Values from experiment

MgSiN2 (Pna21, powder): Upper limit on the amount of oxygen that dissolves in the MgSiN2 lattice, in weight percent O, estimated from X-ray diffraction of powders (a maximum, not an exact solubility) by measurement -> value 0.6 wt% O